Reported measurements

When C24H2F10N2S2 (P21/c, 293 K) is measured, the unit cell is b = 7.7 Å. When IrSn4 (P3121, 300 K) is measured, the unit cell is a = 6.8 Å, c = 8.58 Å. Researchers measured Sr3V2O8 (R-3m, powder, 295 K) and found that its unit cell is a = 5.62 Å, c = 20.11 Å. When PrIO (P4/nmm) is measured, the unit cell is a = 4.09 Å, c = 9.16 Å, 25.5 Å³ per atom.